Energy gap
- LaPtBN: 0 eV
- MgB7: 1.9 eV